Values from experiment

| composition | unit cell, experimental |
|---|---|
| FeF3 (R-3c, powder, 295 K) | a = 5.203 Å |
| Dy2Al3Si2 (C2/m) | 18.85 Å³ per atom |